For Pb0.975Na0.025Se0.5S0.25Te0.25, Eg = 0.28 eV.

Pb3Ca is a metal (Eg = 0 eV).